Reported measurements

## CdCu2GeSe4 (I-42m, powder): Highest nominal sulfur fraction x at which Cu2CdGe(SxSe1-x)4 grown at 500 C was found wholly in the tetragonal I-42m form; at x = 0.15 it is mostly orthorhombic Pmn21
Experimental results
value: 0.1 S/(S+Se) fraction